Table 2. Bandgap of some solids
Material	$E_g$ (eV)
K₄Hf₃Se₁₄	2.02
SnMo₆Se₈	0